{"formula": "MnPS3 (C2/m): Spin-flop field of the antiferromagnet, extrapolated to 0 K, with 7.5% of the Mn replaced by Mg, down from 38 kOe in undoped MnPS3", "source": "measured", "value [kOe]": 27}
{"formula": "MnPS3 (C2/m): Spin-flop field, extrapolated to 0 K, of undoped antiferromagnetic MnPS3, the x = 0 reference of a Mn1-xMgxPS3 series", "source": "measured", "value [kOe]": 38}